- GdTe3 (Cmcm, 298 K): standard entropy (experimental) 197.3 J/(mol K)
- CaMoO4 (I41/a, 298.15 K): standard entropy (experimental) 121.7 J/(mol K)
- Cs2O (R-3m, 298.15 K): standard entropy (experimental) 146.9 J/(mol K)
- Na2O2 (P-62m, 298.15 K): standard entropy (experimental) 95 J/(mol K)
- CoTe2 (Pnnm, 298.15 K): standard entropy (experimental) 114.5 J/(mol K)
- AlF3 (R-3c, 298.15 K): standard entropy (experimental) 66.48 J/(mol K)
- MgH2SO5 (C2/c, 298.15 K): standard entropy (experimental) 130.9 J/(mol K)
- ZrSiO4 (I41/amd, 298.15 K): standard entropy (experimental) 84.12 J/(mol K)
- Na2O (Fm-3m, 298.15 K): standard entropy (experimental) 75.09 J/(mol K)
- Tm (P63/mmc, 298.15 K): standard entropy (experimental) 74 J/(mol K)
- PtS (P42/mmc, 298.15 K): standard entropy (experimental) 55.06 J/(mol K)
- Zr0.3333Cr0.6667 (P63/mmc, 298 K): standard entropy (experimental) 28.46 J/(mol K)
- SnS (Pnma, 298.15 K): standard entropy (experimental) 77 J/(mol K)
- Cu0.5Au0.5 (Fm-3m, 298.15 K): standard entropy (experimental) 41.36 J/(mol K)
- Ag3AsSe3 (R3c, 298 K): standard entropy (experimental) 310.7 J/(mol K)
- Co2SiO4 (Pnma, olivine, 298.15 K): standard entropy (experimental) 142.6 J/(mol K)
- MgTi2O5 (Cmcm, polycrystal, 298 K): standard entropy (experimental) 129.4 J/(mol K)
- Fe3Al2Si3O12 (Ia-3d, 298.15 K): standard entropy (experimental) 342.6 J/(mol K)
- Li (Im-3m, 298.15 K): standard entropy (experimental) 29.1 J/(mol K)
- NaUO3 (Pnma, 298.15 K): standard entropy (experimental) 132.8 J/(mol K)
- Al0.5Sb0.5 (F-43m, 298 K): standard entropy (experimental) 32.13 J/(mol K)
- Ga2Se3 (F-43m, powder, cubic zinc blende with disordered cation vacancies, 298 K): standard entropy (experimental) 183.2 J/(mol K)
- NiBr2 (R-3m, 298.15 K): standard entropy (experimental) 122.4 J/(mol K)
- LiAlSi2O6 (C2/c, 298.15 K): standard entropy (experimental) 129.3 J/(mol K)
- Ir (Fm-3m, 298.15 K): standard entropy (experimental) 35.5 J/(mol K)
- BaSiF6 (R-3m, 295 K): standard entropy (experimental) 163 J/(mol K)
- Gd2O3 (Ia-3, 298.15 K): standard entropy (experimental) 150.6 J/(mol K)
- Hg2Cl2 (I4/mmm, 298.15 K): standard entropy (experimental) 192 J/(mol K)
- Be2SiO4 (R-3, at 298.15 K, by low-temperature adiabatic calorimetry): standard entropy (experimental) 63.4 J/(mol K)
- Lu2O3 (Ia-3, 298.15 K): standard entropy (experimental) 110 J/(mol K)
- CH4N2O (P-421m, 298.15 K): standard entropy (experimental) 104.2 J/(mol K)
- BiS0.2Se0.8I (Pnma, 298 K): standard entropy (experimental) 154.6 J/(mol K)